Na₂Ba₆Si₄₆ is a metallic conductor, and has no band gap.

Strontium magnesium disilicate is an insulator whose band gap is approximately 7.0 eV.

Cu₂CdSiS₄ is characterized by a band gap of about 2.45 eV.

NdPt₃Si is a metallic conductor, and has no band gap.

The band gap of YbCu₂Si₂ is 0 eV, as it is metallic.

B₆Si exhibits a band gap of about 0.5 eV.

YPd₂Si₂ is a metal, with no band gap.

Sr₂Si₅N₈ possesses a band gap of about 4.68 eV.

Na₃Si₁₇ is a metallic conductor, and has no band gap.

The band gap of osmium sesquisilicide is 2.3 eV.